Laboratory data

- SmSF (P4/nmm, 293 K): unit cell (lab-measured) a = 3.884 Å, c = 6.88 Å
- C14H11S (P21/c, 293 K): unit cell (lab-measured) 10.47 Å³ per atom
- SrTi0.875Nb0.125O3 (Pm-3m, cubic perovskite, 300 K): unit cell (lab-measured) a = 3.924 Å
- KCuUS3 (Cmcm, 293 K): unit cell (lab-measured) b = 13.894 Å
- EuSnF7 (P21, 293 K): unit cell (lab-measured) 15.08 Å³ per atom
- Ge0.4Sn0.6Bi4Te7 (P-3m1, 300 K): unit cell (lab-measured) a = 4.381 Å, c = 23.967 Å
- PrInO3 (Pnma, powder): unit cell (lab-measured) a = 5.905 Å, b = 8.15 Å, c = 5.653 Å
- Sc2TiO5 (Cmcm): unit cell (lab-measured) a = 3.851 Å, b = 10.131 Å, c = 10.287 Å
- AgVO3 (C2/c, nanostructure): unit cell (lab-measured) a = 10.43 Å, b = 9.91 Å, c = 5.51 Å
- In0.96Sn0.04 (I4/mmm, 78 K): unit cell (lab-measured) c = 4.983 Å
- C6H7I3N (P-1, 296 K): unit cell (lab-measured) 16.00 Å³ per atom
- NiWO4 (P2/c, powder): unit cell (lab-measured) a = 4.599 Å, b = 5.664 Å, c = 4.91 Å
- CrAs0.35Sb0.65 (P63/mmc): unit cell (lab-measured) a = 3.873 Å, c = 5.704 Å
- SrNiP2O7 (P21/c): unit cell (lab-measured) 12.49 Å³ per atom
- BaHfN2 (P4/nmm, powder): unit cell (lab-measured) a = 4.128 Å, c = 8.382 Å
- EuI2 (Pbca): unit cell (lab-measured) b = 15.12 Å
- CsPbBr1.8Cl1.2 (Pnma): unit cell (lab-measured) a = 8.114 Å, b = 11.578 Å, c = 8.108 Å
- C4H14Cl2CoN2O6 (P21/c, 120 K): unit cell (lab-measured) b = 6.66 Å
- ScCrAl (P63/mmc): unit cell (lab-measured) a = 5.263 Å
- K2CdP2O7 (C2/c): unit cell (lab-measured) 13.78 Å³ per atom
- HfAu0.61Al1.39 (P63/mmc, MgNi2-type Laves phase): unit cell (lab-measured) a = 5.276 Å, c = 17.12 Å
- KYbSe2 (R-3m, 293 K): unit cell (lab-measured) a = 4.111 Å, c = 22.697 Å, 27.68 Å³ per atom
- K2SrV4O12 (P4/nbm): unit cell (lab-measured) a = 10.941 Å, c = 5.316 Å, 16.75 Å³ per atom
- C8H36B6MgO2 (P21212, 193 K): unit cell (lab-measured) a = 7.337 Å, b = 15.586 Å, c = 8.332 Å, 8.99 Å³ per atom